Reported measurements

Ba2YCu3O7 (Pmmm): Approximate solubility limit of indium in YBa2Cu3O7 synthesized near 940 °C, in In atoms per 100 formula units; at these small amounts the In is found to replace mainly Y rather than Cu | measured | value 3 % In per formula unit